composition	unit cell (measured)
MnHgC4Se4N4 (I-4, 295 K)	a = 11.454 Å, c = 4.58 Å, 21.46 Å³ per atom
La15Ni13Bi5 (P-62m, hexagonal, own structure type (hP33), 293 K)	a = 14.995 Å, c = 4.342 Å
H7C3N (P21/c, 170 K)	8.56 Å³ per atom
Al0.3V2Al20 (Fd-3m, CeCr2Al20-type cubic, 300 K)	a = 14.516 Å
Sm2Tl (P63/mmc)	a = 5.445 Å, c = 6.778 Å, 29.01 Å³ per atom
VCoC2N3F5 (Imma, 296 K)	a = 7.463 Å, b = 9.074 Å, c = 9.441 Å, 13.32 Å³ per atom
GdIO (P4/nmm)	a = 3.968 Å, c = 9.191 Å
GdPd3 (Pm-3m, cubic AuCu3 type, 300 K)	a = 4.092 Å
Cs2TiBr2Cl4 (Fm-3m)	a = 10.381 Å
Si2Hg6O7 (C2/m)	a = 11.755 Å, b = 7.678 Å, c = 5.991 Å
PdBiSe (P213)	a = 6.432 Å
C9H20Br5N (I-4, 123 K)	a = 8.099 Å, c = 12.417 Å, 11.64 Å³ per atom
CeSi1.2Ge0.8 (I41/amd)	a = 4.229 Å, c = 13.86 Å
USb2Au (P4/nmm)	a = 4.375 Å, c = 9.831 Å
SbC3ONS2F6 (P-1, 173 K)	15.46 Å³ per atom
Na2Cu4S3 (C2/m)	a = 15.63 Å, b = 3.86 Å, c = 10.33 Å
MnGe (P213, powder, cubic B20, 300 K)	a = 4.795 Å
CaAuGa (Pnma)	a = 7.282 Å, b = 4.542 Å, c = 7.733 Å
H7C6BrO3 (P212121, 200 K)	a = 6.457 Å, b = 8.556 Å, c = 12.527 Å, 10.18 Å³ per atom
C2H3N5 (P212121, 294 K)	a = 6.889 Å, b = 9.684 Å, c = 12.719 Å, 10.61 Å³ per atom
Ba2VI5O17 (P21/c, 293 K)	15.98 Å³ per atom
Ba0.83Ca0.17TiO3 (P4mm, ceramic, tetragonal perovskite, 300 K)	a = 3.987 Å, c = 4.003 Å
TiNi (P21/m)	13.69 Å³ per atom
Ba2TaFeO6 (Pm-3m)	a = 4.06 Å